Ag₆PS₅Cl and Cs₂TiAg₂S₄ have band gaps of 2.01 and 2.44 eV, respectively.

How wide is the band gap in Ba₃ScInO₅Cu₂S₂? It's 2.41 eV.

NbS₂Cl₂ possesses a band gap of 1.89 eV.